SbSeI ($E_g$ = 1.7 eV) is a semiconductor.

Ge2SeS is a semiconductor whose band gap is about 1.28 eV.

How wide is the band gap in PbS0.5Se0.5? It's 0.33 eV.

Take the band gap of Li3Ge3Se6 to be approximately 2.08 eV.